Laboratory data

When Fe3Ge (P63/mmc, in size, the intrinsic part, magnetised in the basal plane, at low temperatures, from the Hall resistivity, on a single crystal) is measured, the anomalous hall conductivity is 320 S/cm.
Researchers measured CrPt3 (Pm-3m, in size, on films) and found that its anomalous hall conductivity is 1750 S/cm.